Band gap
- ZrTe5: 0.07 eV
- Zr5Sn3: 0 eV
- ZrAl: 0 eV
- ZrV2: 0 eV